Another example is EuGa₂Te₄, with a band gap of about 1.1 eV.

For EuIr₂, the band gap is zero.